The accepted value for the band gap of sodium tetratungstate is around 3.1 eV.

Tungstyl chloride (WO₂Cl₂) exhibits a band gap of 2.8 eV.

Consider NaFe(WO₄)₂, which has a band gap of 2.3 eV.

Pentatungsten trisilicide is a metal, with no band gap.

Strontium nickel tungstate (Sr₂NiWO₆) (E_g = 3.17 eV) is a wide-gap material.

W₃Si has no band gap: it is a metal.

E_g(nickel(II) tungstate) = 2.97 eV.

The band gap is 4.03 eV in lithium ditungstate (Li₂W₂O₇), against 3.5 eV in CsLi0.2W1.8O6.

OsW₂ has a band gap of 0 eV. It is a metal.